Sr3Ir4Sn13 is metallic, so its gap is 0 eV. The gap is 3.32 eV in Cs2SnI0.43Cl5.57, against 2.4 eV in SnI2. Take the gap of Cu2ZnSnSe4 to be approximately 1.0 eV. What is the gap of SnTe? It is about 0.18 eV. The conduction band of Ga4SnSe7 lies around 2.55 eV above its valence band.